| Crystal | Band gap (eV) |
|---|---|
| Fe3C | 0 |
| Ca3Ge13Rh4 | 0 |
| Ca2Sb2O2S3 | 2.36 |
| Ca(ZnSb)2 | 0.26 |
| SrCaTa2(NO2)2 | 2.35 |
| CaHg3 | 0 |